Lead germanate has a forbidden gap of about 3.2 eV. The forbidden gap of calcium manganite (CaMnO3) (1.55 eV) is narrower than that of Ba3In2O6 (2.8 eV). It takes 4.06 eV to lift an electron across the forbidden gap of magnesium tungstate (MgWO4).